Some typical values of the energy gap are 0 eV for V3Pb, 2.9 eV for VAl(TeO4)2, 2.05 eV for ZrV2O7, 0 eV for V3Re7, 0 eV for V3Sn, 0.7 eV for VI3, 4.18 eV for ScV0.2P0.8O4, 0.2 eV for V5O9, 0.62 eV for V3O5 and 3.61 eV for ScV0.4P0.6O4.